Values from experiment

formula	value (lab-measured) [Ca fraction of cation sites]
BaF2 (Fm-3m, nanostructure): Approximate Ca fraction x at which the lattice parameter of Ba1-xCaxF2 lies furthest above Vegard's law (the deviation is positive)	0.35